Consider Cu0.665Ga0.635Ge0.36S2, which has a band gap of 2.28 eV.

In₂Ge₂O₇ is known to have a band gap of about 4.43 eV.

For Hg₂GeSe₄, $E_g$ = 1.17 eV.

The valence and conduction bands of Cu0.735Ga0.71Ge0.285S2 are separated by 2.11 eV.

Going from SrHgGeSe₄ to BaHgGeSe₄, the band gap rises from 2.42 eV to 2.49 eV.